Cs2SnI3.18Br2.82 exhibits a band gap of 1.52 eV. Bi2BrIO2 is a semiconductor with a band gap of 1.86 eV. How wide is the band gap in AgBr0.75I0.25? It's about 2.45 eV. The band gap of Y2I2C2 is 0 eV, as it is metallic. ZrI2 is a narrow-gap material whose band gap is 0.1 eV. C22H18NPCuI's band gap is 2.3 eV.